Values from experiment

formula & method & optical gap [eV] \\
\hline
YTaO4 (C2/c, absorption edge from Tauc plots of polarized transmittance) & experiment & 5.0 \\
AgSbO3 (Fd-3m, at room temperature, by spectroscopic ellipsometry, on a polished pressed pellet) & experiment & 2.3 \\